## NaNbO3 (Pmc21, give or take 0.1, by nuclear magnetic resonance, for Nb)
Lab-measured results
field gradient asymmetry: 0.7